Some typical values of the bandgap are 2.35 eV for SrCaTa2(NO2)2 and 5.0 eV for Mg2PN3.